| Material | E_g (eV) |
|---|---|
| LiBO2 | 7.56 |
| C4H4N6O5 | 2.45 |
| ZrO2 | 5.8 |
| Pb2WO5 (C2/m) | 3.9 |
| Cs2Nb4O11 | 3.7 |
| Nd2O3 | 4.6 |
| YMnO3 | 1.28 |
| Ge(SeO3)2 | 5.27 |
| NaAl11O17 | 6.0 |
| CuB2O4 | 4.0 |